| Material | E_g (eV) |
|---|---|
| Sn(IO₃)₄ | 3.96 |
| Tl₄CdI₆ | 2.8 |
| Cu₂I₂Se₆ | 1.95 |
| Rb₂Au₂I₆ | 1.11 |